SnMo6S6Se2 is a metallic conductor, and has no bandgap.

ZnDy2S4 is a wide-gap material. Its bandgap is around 3.1 eV.

CsCuS6 is characterized by a bandgap of around 2.2 eV.

Cu2GeS3 possesses a bandgap of 1.59 eV.

With a bandgap of 2.78 eV, Ba2Sb2O2S3 is a semiconductor.

Cu2Sn3S7 exhibits a bandgap of about 0.93 eV.